CdSc₂S₄ is a semiconductor with a band gap of about 2.3 eV.

The band gap of ZnSc₂S₄ (2.1 eV) is narrower than that of ScNb(PbO₃)₂ (3.2 eV).

Sr₂ScO₃F is an insulator with a band gap of 5.38 eV.

For scandium(III) iodate, Eg = 4.52 eV.

What is the band gap of Rh₄Sc₅Si₁₀? It has none, as it is a metal.